The band gap in AgI (wurtzite) amounts to 3.0 eV. The conduction band of AgNb0.35Ta0.65O3 lies 3.0 eV above its valence band. Silver orthothioantimonite has a wider band gap (1.8 eV) than silver gallium telluride (1.32 eV).